The accepted value for the bandgap of ErNi0.96Sb is about 0.1 eV.

Nickel monoboride (NiB) has no bandgap: it is a metal.

What is the bandgap of BaNi2As2? It has none, as it is a metal.

The bandgap of trinickel aluminide (Ni3Al) is 0 eV, as it is metallic.

What is the bandgap of NiMn? It has none, as it is a metal.

For trinickel boride, the bandgap is zero.